| Compound | Bandgap (eV) |
|---|---|
| CuPb13Sb7S24 | 1.44 |
| ZnGa6Pb5S15 | 2.32 |
| K2Pb3C3O9F2 | 4.32 |
| metallic lead (Pb) | 0 |
| Pb2Nb2Se4O15 | 3.15 |
| Bi2Pb | 0 |